Consider BaZnSnS₄, which has a band gap of 3.25 eV. The band gap is 2.86 eV in Bi₁₂SnO₂₀, against 2.72 eV in SrHgSnS₄. Sn₂P₂Se₆'s band gap is around 1.73 eV. SnO₂ has a 3.6 eV band gap. The band gap of SnSe0.8Te0.2 is around 0.6 eV. NaSnP possesses a band gap of around 0.95 eV. U₃Ni₃Sn₄ is a metallic conductor, and has no band gap. ScV₆Sn₆ is a metal (E_g = 0 eV). The valence and conduction bands of Ge0.825Sn0.175 are separated by 0.38 eV.